What is the band gap of Ag2S (monoclinic)? It is around 1.0 eV. It takes 1.8 eV to lift an electron across the band gap of Ag2CrO4. FeAgO2 is a semiconductor whose band gap is 1.82 eV. AgF is a semiconductor with a band gap of 2.8 eV. Another example is Ag2O, with a band gap of 1.2 eV. Ag2Te (Eg = 0.06 eV) is a narrow-gap material.